composition & method & unit cell \\
\hline
CeTl5Fe2N12O24 (Pn-3) & experiment & a = 10.57 Å, 13.42 Å³ per atom \\
NdCuTeO (P4/nmm, 153 K) & experiment & c = 9.332 Å \\
K2WO4 (C2/m) & experiment & 18.36 Å³ per atom \\
SrSiPbO4 (P212121, 293 K) & experiment & a = 5.763 Å, b = 7.233 Å, c = 9.732 Å, 14.49 Å³ per atom \\
Ba0.98Ca0.02TiO3 (P4mm, 295 K) & experiment & a = 3.994 Å, c = 4.028 Å \\
Ca2Cu2Si3H4O12 (P21/m) & experiment & 11.01 Å³ per atom \\
ErV2Ga4 (I4/mmm) & experiment & a = 6.585 Å, c = 5.237 Å, 16.22 Å³ per atom \\
RbNbB2O6 (Pc) & experiment & 13.71 Å³ per atom \\
Th2Al (I4/mcm) & experiment & c = 5.862 Å \\
Dy2Tl (P63/mmc) & experiment & a = 5.301 Å, c = 6.652 Å, 26.98 Å³ per atom \\
Ti5.064Ge2.559Al0.377 (P63/mcm) & experiment & a = 7.566 Å, c = 5.231 Å \\
TiPdSi (Pnma) & experiment & a = 6.324 Å, b = 3.779 Å, c = 7.394 Å \\
C4H9Cl2Si (P-1, 150 K) & experiment & 11.92 Å³ per atom \\
Mn7SiO12 (I-4c2) & experiment & a = 9.41 Å, c = 18.64 Å, 10.32 Å³ per atom \\
C2H2N3 (Pnma, 200 K) & experiment & a = 6.565 Å, b = 7.571 Å, c = 13.303 Å, 11.81 Å³ per atom \\
Nb3Au (Pm-3n) & experiment & a = 5.203 Å \\